KCuCe2S6 has a gap of approximately 1.8 eV.

KAgTeS3 is known to have a gap of about 2.4 eV.

TlInS2 is known to have a gap of 2.2 eV.

Cu2ZnSn0.5Ge0.5S4 is characterized by a gap of around 1.94 eV.